caesium auride (CsAu)
Band gap: 2.5 eV

Cs3Bi0.4Sb1.6Br9
Band gap: 2.47 eV

cesium tin(IV) chloride (Cs2SnCl6)
Band gap: 3.9 eV

CsPbBr0.9Cl2.1
Band gap: 2.72 eV

cesium tin trichloride (CsSnCl3)
Band gap: 2.8 eV

CsSn0.66Ge0.34Br3
Band gap: 1.9 eV

Cs2CdGe3Se8
Band gap: 2.49 eV

cesium hafnium chloride (Cs2HfCl6)
Band gap: 5.6 eV

CsGaSe3
Band gap: 2.17 eV

CsHfCuSe3
Band gap: 1.2 eV